Take the energy gap of SnSe0.7Te0.3 to be about 0.64 eV. Ga₂SnTa₅ is metallic, so its energy gap is 0 eV.